HgSO4 exhibits an energy gap of 4.13 eV.

The energy gap of AgHgAsS3 is about 1.9 eV.

For K2Hg3Ge2S8, $E_g$ = 2.7 eV.

HgIBr ($E_g$ = 2.7 eV) is a semiconductor.